Table 7. Bandgap of some solids
Material	E_g (eV)
Gd3Sc2Ga3O12	6.4
CdGa2S4	3.44
ZnGa6Pb5S15	2.32
Zn0.07Ga0.93N0.93O0.07	2.89
Sm4GaSbS9	2.23
Rh2Ga9	0